Experimental results

formula	unit cell (experimental)
K2PdC2 (P-3m1, powder, 4 K)	c = 5.294 Å
NaTiSi2O6 (P-1, 150 K)	10.91 Å³ per atom
BaTiO3 (Pm-3m)	a = 4.006 Å, 12.86 Å³ per atom
AlSeBr7 (Pc)	34.65 Å³ per atom
Ni2ScSbO6 (R3, powder, 300 K)	a = 5.169 Å, c = 14.014 Å
C6H4O3NBr (P21/c, 293 K)	12.58 Å³ per atom
La1.7Ca0.3Ni0.6Cu0.4O4 (I4/mmm, tetragonal K2NiF4-type, 298 K)	a = 3.803 Å, c = 12.804 Å
YAgSn2 (Pm-3m)	a = 4.563 Å
HfCuSn (P63mc, polycrystal)	a = 4.437 Å, c = 6.387 Å
Rb2MnSO4F3 (P21/c)	16.07 Å³ per atom
GaAu (Pnma)	a = 6.267 Å, b = 3.421 Å, c = 6.397 Å, 17.14 Å³ per atom
Mo0.98B1.02 (Cmcm)	a = 3.15 Å, b = 8.488 Å, c = 3.082 Å
YbNi5 (P6/mmm)	a = 4.847 Å, c = 3.962 Å, 13.44 Å³ per atom
NdTiFe11 (I4/mmm)	a = 8.579 Å
Rb2TeI6 (P4/mnc)	a = 8.136 Å, c = 11.81 Å
CeCuSn (P63mc, powder, NdPtSb type (low-temperature alpha))	a = 4.584 Å, c = 7.858 Å
Li3H24RuCl6O12 (R-3c)	a = 9.948 Å, c = 33.376 Å, 10.36 Å³ per atom
YbH4N2 (I41/amd, 293 K)	a = 5.196 Å, c = 10.413 Å, 10.04 Å³ per atom
Li5Sn2 (R-3m)	a = 4.74 Å, c = 19.83 Å, 18.37 Å³ per atom
LiMnO2 (Pmmn, powder)	a = 2.807 Å, b = 4.577 Å, c = 5.752 Å
UIr2 (Fd-3m)	a = 7.509 Å, 17.64 Å³ per atom
H9C6SNO4 (P21/c, 163 K)	9.61 Å³ per atom
KBHC2F3 (P-1, 173 K)	13.35 Å³ per atom
CoP4H16N2O16 (P-1, 301 K)	9.77 Å³ per atom
MgYb2Se4 (Fd-3m, powder)	a = 11.444 Å
Ti0.229Zr0.144Hf0.212Mo0.208Cr0.110Co0.097 (Fd-3m, cubic C15 Laves phase)	a = 7.501 Å
Al2SnCl6O (P21/c)	27.21 Å³ per atom
SrLa6OsI12 (R-3)	a = 16.083 Å, c = 11.366 Å, 42.43 Å³ per atom
Ca2RuO4 (Pbca, orthorhombic, insulating, Pbca setting, 300 K)	a = 5.41 Å, c = 11.975 Å
LiOsF6 (R-3, powder, 299 K)	a = 5.106 Å, c = 13.611 Å
YB2 (P6/mmm)	a = 3.29 Å, c = 3.835 Å, 11.98 Å³ per atom
SrMoO3 (Pm-3m, ceramic, cubic perovskite, 300 K)	a = 3.975 Å